The gap of SmSF (2.53 eV) is narrower than that of holmium(III) sulfide (2.58 eV). K3Sm(AsS4)2 possesses a gap of 2.2 eV. The gap in arsenic(III) sulfide (As2S3) amounts to approximately 2.5 eV. Another example is NaIn5S8, with a gap of 2.4 eV. How wide is the gap in CdAlInS4? It's 3.2 eV. K2Cu2ThS4 has a wider gap (2.17 eV) than SrFBiS2 (1.07 eV). The gap in Na6Si3S8O amounts to 3.57 eV. How wide is the gap in C22H22N2O2S2? It's about 2.73 eV.